Laboratory data

composition	value (measured) [A per unit Cu fraction on the Ag site]
InAgS2 (I-42d): Shrinkage of the lattice constant c per unit fraction of Ag replaced by Cu, from a linear (Vegard) fit over the whole range from AgInS2 (c = 11.204 A) to CuInS2 (c = 11.125 A); positive means that c decreases as Cu is added	0.079